For SrIrO3, the bandgap is zero.

LiSrAlF6 is known to have a bandgap of approximately 10.4 eV.

What is the bandgap of Sr2NiWO6? It is about 3.17 eV.

The bandgap of SrRbFe4As4 is 0 eV, as it is metallic.